Fe₂Ge₂La
Band gap: 0 eV

K₂Ag₂GeSe₄
Band gap: 2.0 eV